Some typical values of the band gap are 3.1 eV for LiVO3, 1.87 eV for CuAlGaO4, 0.9 eV for BiMnO3, 3.44 eV for CaMnGe2O6, 3.2 eV for CeO2, 2.3 eV for Nb2Sn2O7, 3.4 eV for NdHfO2N, 2.63 eV for Ag2Mo2O7, 3.6 eV for Zn(OH)F and 0.65 eV for VO2.